Consider CsI3, which has a forbidden gap of approximately 1.79 eV.

CsCdSmSe3 is a semiconductor whose forbidden gap is 2.47 eV.

Cs2SnCl5.11Br0.89 is a wide-gap material with a forbidden gap of 4.42 eV.

The conduction band of Cs2HgSn3Se8 lies about 1.96 eV above its valence band.

Cs2NaLa0.995Ce0.005Br6 (E_g = 5.95 eV) is an insulator.

For Cs4CuSb2Cl12, the forbidden gap is about 1.0 eV.

The conduction band of Cs3Bi1.2Sb0.8Br9 lies around 2.47 eV above its valence band.

How wide is the forbidden gap in Cs2NaVCl6? It's around 2.64 eV.

For CsCuCe2S6, E_g = 2.0 eV.

CsSc(SeO3)2 is characterized by a forbidden gap of 5.2 eV.